KCa₂Fe₄As₄F₂
Bandgap: 0 eV

Ca0.95Mn0.05MoO4
Bandgap: 3.76 eV